The conduction band of Sr2Si5N8 lies 4.68 eV above its valence band.

Consider Tl2SiS3, which has a band gap of 2.6 eV.

Eg(iron disilicide) = 0.85 eV.

CASN possesses a band gap of about 4.91 eV.

Ditantalum silicide has no band gap: it is a metal.

Take the band gap of gadolinium oxyorthosilicate (Gd2SiO5) to be 5.95 eV.

How wide is the band gap in B6Si? It's approximately 0.5 eV.

LiSi2N3 possesses a band gap of around 6.4 eV.

Another example is Cd4SiS6, with a band gap of 2.75 eV.

CeCoSi is a metal, with no band gap.